The band gap of Ag₃CuS₂ (1.05 eV) is narrower than that of Ba2Hf0.96Zr1.04S6 (1.92 eV). How wide is the band gap in Ag₂CdGeS₄? It's 2.32 eV. Take the band gap of NiS₂ to be around 0.27 eV.